Energy gap
- NiSbS: 0 eV
- YSi₃Ni: 0 eV
- K(NiSe)₂: 0 eV
- Ta₂NiS₅: 0.27 eV